Reported measurements

Experiments find that CsNiCl3 (P63/mmc, 295 K) has an elastic constant C66 of 11 GPa.

Experiments find that Ga2O3 (C2/m) has an elastic constant C66 of 102 GPa.

Experiments find that Ca3TaGa3(SiO7)2 (P321, 4.2 K) has an elastic constant C66 of 38 GPa.

Experiment gives YMnO3 (P63cm, hexagonal, 4 K) an elastic constant C66 of 59 GPa.

Experiment gives HgBr (I4/mmm) an elastic constant C66 of 11 GPa.

Experiment gives BiB3O6 (C2, alpha, monoclinic, 300 K) an elastic constant C66 of 59 GPa.